YIr₂Si₂ has no band gap: it is a metal.

Take the band gap of elemental silicon (Si) to be 1.12 eV.

Consider silicon nitride (Si₃N₄), which has a band gap of approximately 5.05 eV.

How wide is the band gap in europium(II) orthosilicate (Eu₂SiO₄)? It's approximately 2.5 eV.